AgBr0.75I0.25 is a semiconductor whose gap is 2.45 eV. BaBrF is known to have a gap of approximately 8.3 eV. GdBrH₂ ($E_g$ = 2.66 eV) is a semiconductor. How wide is the gap in Cs₂TiBr₆? It's 1.8 eV.